| Crystal | Bandgap (eV) |
|---|---|
| Ba2Hf0.96Zr1.04S6 | 1.92 |
| RbHfCuSe3 | 1.2 |
| BaHf0.057Zr0.943S3 | 1.87 |
| CoHf2 | 0 |
| caesium hafnium chloride | 5.6 |
| Hg2GeSe4 | 1.17 |